With a band gap of approximately 5.7 eV, SrIBr is an insulator. BiSBr is a semiconductor whose band gap is 1.88 eV. Take the band gap of Rb₃Bi₂Br₉ to be 2.62 eV. It takes 7.5 eV to lift an electron across the band gap of NaBr.